CeRh2As2 is metallic, so its band gap is 0 eV. CeRu4P12 possesses a band gap of approximately 0.08 eV. CeCoGe3 has a band gap of 0 eV. It is a metal. What is the band gap of CeSb2? It has none, as it is a metal. The band gap in KCeSiS4 amounts to around 2.68 eV. For CeRuSi3, the band gap is zero. The valence and conduction bands of CeSF are separated by about 2.08 eV. For Ce3Al, the band gap is zero. E_g(Cs2NaLa0.995Ce0.005Br6) = 5.95 eV. For CePt2Sn2, the band gap is zero.